Table 1. Gap of some solids
Material	Eg (eV)
NiTa3S6	0
NiTa2	0
SnTa3	0
Ta0.5Hf0.5N0.5O1.5	2.27
TaV2	0
Cu3TaS4	2.75